Table 9. Energy gap of some solids
Material	Eg (eV)
Cs4GeP4S12	3.1
CuGe2P3	0.9
AgHgPS4	2.63
Ca2CdP2	1.98
PdPAs	0.45
In3As2P	0.7
OsP4	0.4
Cd2P3I	1.74
Ag7PbP3S12	2.09
AsP	0.23